Table 1. Bandgap of some solids
Material	Eg (eV)
LaAlGe	0
CuAlTe2	2.06
TiNi2Al	0
ZrAl3	0
FeGa2.634Al0.366	0.4
Zr3Al3C5	0
Ta2Al	0
SrAlSiH	0.63
ThNi2Al3	0
UAl3	0